Mn₅Si₃ is a metal, with no band gap. The band gap in BiMnO₃ amounts to 0.9 eV.